Reported measurements

| compound | value [cm-1/100MPa], experimental |
|---|---|
| LiY0.99Ho0.01F4 (I41/a, doped, scheelite): splitting of 5F5 doublet Gamma34 at 15620 cm-1 per uniaxial stress in (001) plane, 30.7 deg from a axis | 1.18 |